Q: What band topology has been measured for BiTeI (P3m1, at 10 K, by angle-resolved photoemission, on a single crystal)?
A: trivial.

Task: give the experimental result for LaBi (Fm-3m, in a compensated semimetal, at 1 K, by angle-resolved photoemission, on a single crystal).
Answer: band topology strong

Task: give the experimental result for TlBiS2 (R-3m, by angle-resolved photoemission).
Answer: band topology trivial

Task: give the experimental result for Na3Bi (P63/mmc, a Dirac semimetal, at 100 K, by angle-resolved photoemission, on a single crystal).
Answer: band topology touching